Energy gap
- YbNi4As2: 0 eV
- NiS: 0.15 eV
- Ni3Ga: 0 eV
- CeNi: 0 eV
- Np: 0 eV
- NpN: 0 eV
- NpRh3: 0 eV
- NpRh2Sn: 0 eV
- Zn4B6O13: 5.8 eV
- C4H4N6O5: 2.45 eV